$E_g$(PbBiO₂Br) = 2.47 eV.

SrHfO₃ is an insulator. Its band gap is approximately 6.1 eV.

The band gap is 2.1 eV in Bi1.5Sb0.5YO4Cl, against 2.0 eV in Cs₂O.

The valence and conduction bands of CsMg0.25W1.75O6 are separated by approximately 3.5 eV.

$E_g$(LaMnPO) = 1.0 eV.